Measured properties

UO2 (Fm-3m) by measurement -> unit cell a = 5.473 Å
MnSbPt (F-43m) by measurement -> unit cell a = 6.2 Å, 19.86 Å³ per atom
MnCO3 (R-3c, calcite-type) by measurement -> unit cell a = 4.768 Å, c = 15.635 Å
VRh3 (Pm-3m) by measurement -> unit cell a = 3.795 Å, 13.66 Å³ per atom
CaAl4O7 (C2/c) by measurement -> unit cell 12.32 Å³ per atom
ErCu5.66Ga6.34 (I4/mmm, 298 K) by measurement -> unit cell a = 8.591 Å, c = 5.163 Å
Ga4Bi2O9 (Pbam, 293 K) by measurement -> unit cell a = 7.848 Å, b = 8.23 Å, c = 5.875 Å, 12.65 Å³ per atom
Rh0.5Co0.5 (Fm-3m) by measurement -> unit cell a = 3.694 Å
Zr0.80Sc0.20Al3 (I4/mmm) by measurement -> unit cell a = 3.999 Å, c = 17.262 Å
RhSbO4 (P42/mnm) by measurement -> unit cell a = 4.622 Å
RhSi (Pnma, powder) by measurement -> unit cell a = 5.553 Å
Fe4Nb2O9 (C2/c, monoclinic low-temperature phase, 40 K) by measurement -> unit cell a = 9.086 Å, b = 5.197 Å, c = 14.234 Å
C2H9N5O7 (P-1, 173 K) by measurement -> unit cell a = 3.713 Å, b = 9.097 Å, c = 12.626 Å
CsFe2Se3 (Cmcm, 4 K) by measurement -> unit cell b = 11.595 Å
LaSF (P4/nmm) by measurement -> unit cell a = 4.044 Å, c = 7.004 Å, 19.09 Å³ per atom
RbV2PO11 (P212121, 293 K) by measurement -> unit cell a = 7.188 Å, b = 10.329 Å, c = 12.362 Å, 15.30 Å³ per atom
YBa2Cu4O8 (Cmmm, powder) by measurement -> unit cell c = 3.846 Å
KCl (Fm-3m) by measurement -> unit cell a = 6.279 Å, 30.94 Å³ per atom
H2C4SN2Cl2 (P21/c, 100 K) by measurement -> unit cell 14.52 Å³ per atom
H4C2SO (P21/c, 110 K) by measurement -> unit cell 9.87 Å³ per atom
AlH7C2SCl4 (P21/c, 100 K) by measurement -> unit cell 16.17 Å³ per atom
NaAlH4 (I41/a, powder, tetragonal, 8 K) by measurement -> unit cell a = 4.98 Å, c = 11.15 Å
SrTb2Fe2O7 (P42/mnm) by measurement -> unit cell a = 5.506 Å, c = 19.659 Å, 12.42 Å³ per atom
B6PH10NO15 (P-1, 295 K) by measurement -> unit cell 9.69 Å³ per atom